Experimental results

- ZrO2 (Fm-3m, give or take 2.3, at 2,710 °C, by drop-and-catch calorimetry, on polycrystalline beads): heat of fusion (experimental) 54.9 kJ/mol